CsPbBr2.4Cl0.6
Band-gap energy: 2.41 eV

Cs3Cu2I5
Band-gap energy: 3.8 eV

Cu2.10Zn1.02Ge0.77Si0.20Se4
Band-gap energy: 1.41 eV

Cu3Cd2In3S8
Band-gap energy: 1.43 eV